The band gap is 4.75 eV for Rb2Cd(SeO3)2, 2.74 eV for RbGeBr3, 2.05 eV for RbZnAgS2, 8.18 eV for RbBe2BO3F2, 4.96 eV for Rb2HC3N3O3 and 3.51 eV for RbPb2Br5.